Na8Eu2(Ge2S6)2
Band-gap energy: 2.15 eV

Lu2EuSe4
Band-gap energy: 1.7 eV

europium iron arsenide (EuFe2As2)
Band-gap energy: 0 eV

europium monoselenide
Band-gap energy: 1.8 eV

europium monoxide (EuO)
Band-gap energy: 1.12 eV

LiEuAsS3
Band-gap energy: 2.0 eV